Band gap
- UIr2: 0 eV
- iridium diarsenide: 1.0 eV
- iridium diphosphide (IrP2): 1.1 eV
- CeIr3: 0 eV
- iridium triiodide (IrI3): 1.49 eV
- LaIrSi3: 0 eV
- SrIr4In2Ge4: 0.25 eV
- IrGe: 0 eV
- IrCr3: 0 eV
- iridium(IV) selenide (IrSe2): 1.0 eV